TlNi2Se2
Energy gap: 0 eV

Cu0.8Ni0.2
Energy gap: 0 eV

nickel orthovanadate
Energy gap: 2.29 eV

Ca2NiOsO6
Energy gap: 0.33 eV